Experiments find that CdTbGaB2O7 (P-421m, melilite-type, tetragonal, Cd/Tb disordered, 300 K) has a unit cell of a = 7.349 Å, c = 4.725 Å. Experiment gives AsCl3F6 (P21/c, 130 K) a unit cell of 17.96 Å³ per atom. Experiment gives Nd3GaO6 (Cmc21) a unit cell of a = 9.182 Å, b = 11.54 Å, c = 5.575 Å, 14.77 Å³ per atom. Experiment gives TmIO (P4/nmm) a unit cell of a = 3.887 Å, c = 9.166 Å.